Bandgap
- Y4GaSbS9: 2.06 eV
- Cu3YTe3: 0.72 eV
- BYNO: 3.8 eV
- YCoC: 0 eV